Table 7. Bandgap of some solids
Material	Eg (eV)
Zn0.97Cd0.03Se	2.66
RbZn4As3	0.58
Sr(ZnN)2	1.6
Zn2SiO4	5.4
CsZnPrTe3	2.12
Zn2InGaO5	3.23
ZnAs	0.9
ZnTiO3	3.1
Cu2ZnSiTe4	1.47
CeZn	0